Some typical values of the band-gap energy are 2.7 eV for Cd0.56Mg0.44Se and 3.85 eV for calcium monoselenide.